Table 4. Bandgap of some solids
Material	$E_g$ (eV)
Cu0.59Ga0.575Ge0.42S2	2.41
Rh2S3	0.8
Na2SrSnS4	3.12
Cu2Tl2SnS4	1.4
RbBiS2	1.36
Cu1.10Ga1.09Ge0.91S4	2.49
BiSCl	1.89
Ca2Sb2O2S3	2.36
Hg3AsS4Br	2.43
Na2SrGeS4	3.8